Consider KSbP2S6, which has an energy gap of 2.9 eV.

With an energy gap of 0.86 eV, SnS0.1Se0.9 is a semiconductor.